KC₈ is metallic, so its bandgap is 0 eV. What is the bandgap of PuC? It has none, as it is a metal. For C₁₈H₄₂Bi₂I₉N₃, the bandgap is 2.02 eV. Consider C₂₆H₁₆, which has a bandgap of 1.4 eV. It takes approximately 2.1 eV to lift an electron across the bandgap of C₄H₁₉Cs₁₉Hg₇N₄Se₁₉. The bandgap of Sc₃NiC₄ is 0 eV, as it is metallic. Ta₂C is a metallic conductor, and has no bandgap. What is the bandgap of Zr₃Al₃C₅? It has none, as it is a metal. The bandgap of Nb₂SC is 0 eV, as it is metallic. What is the bandgap of LuC₂? It has none, as it is a metal.